Experimental results

Cs2SnBr3.43Cl2.57 (Fm-3m) by measurement -> unit cell a = 10.65 Å
SeCuO3 (P21/c, powder, monoclinic, P21/n setting, 15 K) by measurement -> unit cell a = 7.7 Å, b = 8.21 Å, c = 8.49 Å
Mg1.5Co1.5P2O8 (P21/c, monoclinic, alpha-Mg3P2O8 type solid solution) by measurement -> unit cell a = 5.07 Å, b = 8.29 Å, c = 8.81 Å
EuSr2Bi2S4F4 (I4/mmm, powder, tetragonal Eu3Bi2S4F4 type, 300 K) by measurement -> unit cell a = 4.06 Å, c = 32.8 Å
H5C5NO2 (P212121, 298 K) by measurement -> unit cell a = 5.34 Å, b = 8.65 Å, c = 11.27 Å, 10.0 Å³ per atom
CdH2O2 (Cm) by measurement -> unit cell 9.9 Å³ per atom
C6H10O5 (C2, 120 K) by measurement -> unit cell 8.3 Å³ per atom
AgIn5S8 (Fd-3m, polycrystal) by measurement -> unit cell a = 10.82 Å
OsS2 (Pa-3) by measurement -> unit cell a = 5.62 Å, 14.8 Å³ per atom
H6C5S5I2 (P21/c, 150 K) by measurement -> unit cell 16.6 Å³ per atom
C5H6O3N3F (P21/m, 150 K) by measurement -> unit cell 9.8 Å³ per atom
FeB4O7 (Cmcm) by measurement -> unit cell c = 5.2 Å
CeSn2Ir2 (P4/nmm) by measurement -> unit cell a = 4.5 Å, c = 10.04 Å, 20.3 Å³ per atom
Na2MnGe2Se6 (I4/mcm, 153 K) by measurement -> unit cell a = 7.77 Å, c = 19.08 Å, 26.2 Å³ per atom
PH14C4S2NO2 (P21/c, 120 K) by measurement -> unit cell 10.6 Å³ per atom
ZrMo2O8 (Pmn21) by measurement -> unit cell a = 5.88 Å, b = 7.32 Å, c = 9.14 Å, 17.9 Å³ per atom